formula, source, highest zone-centre phonon [cm⁻¹]
PrVO4 (I41/amd), experimental, 869
"Mg2Sn (Fm-3m, film, 300 K)", experimental, 220
"CuSbS2 (Pnma, film, orthorhombic chalcostibite)", experimental, 332
"Gd0.96Eu0.04H3O3 (P63/m, nanostructure)", experimental, 3616
H2 (P63/mmc), experimental, 4150
"Hg0.8Cd0.2Te (F-43m, 300 K)", experimental, 152
GaSe (P-6m2), experimental, 306
"LiBC (P63/mmc, powder, hexagonal layered, 300 K)", experimental, 1174
"NbS2 (R3m, 3-layer polytype)", experimental, 450
"Ba2TbNbCe0.036O6.072 (I4/m, 96% dense)", experimental, 802
"Ga2O3 (Pna21, film, orthorhombic kappa (epsilon), 293 K)", experimental, 782.3
"Al0.12Ga0.38In0.5P (F-43m, 300 K)", experimental, 422.3
"TiTa2O7 (C2/m, powder, monoclinic 3x3 shear ReO3 structure, 300 K)", experimental, 1019
KClO3 (P21/m), experimental, 982
"LiMn2O4 (Fd-3m, powder, cubic spinel)", experimental, 627
"BiSbO4 (C2/c, powder)", experimental, 783